Band gap
- LaVO₄: 3.5 eV
- Pb₂V₃Se₅O₁₈: 3.14 eV
- YbV₂BiO₈: 2.6 eV
- NaV₂O₅: 0.9 eV
- ScV₆Sn₆: 0 eV
- Ca₃V₂O₈: 3.55 eV